Table 2. Bandgap of some solids
Material	Eg (eV)
CuCl	3.4
YbCuAl	0
CuAlBrCl3	4.39
LaNi3Cu2	0
K2Cu2Sn2Se6	1.04
Au3Cu	0